The valence and conduction bands of TaIrGe are separated by approximately 1.64 eV. The band gap of Nd₄(GeS₄)₃ is approximately 2.62 eV. What is the band gap of BaAlGe? It has none, as it is a metal. The accepted value for the band gap of Li₂GeTeO₆ is 4.65 eV. How wide is the band gap in NaGe₃P₃? It's 2.06 eV. The band gap of YGe is 0 eV, as it is metallic.